compound	value (lab-measured) [meV]
GaN (F-43m, film): Binding energy of the Ge donor in lightly doped cubic GaN (nominally 3.2e16 Ge per cm3): depth of its level below the conduction band minimum (positive = inside the gap), from the donor-acceptor and band-acceptor emission energies with a Coulomb term of about 10 meV	36